Ba3Y4O9 is characterized by a forbidden gap of 5.59 eV.

Ba2TeO has a 2.93 eV forbidden gap.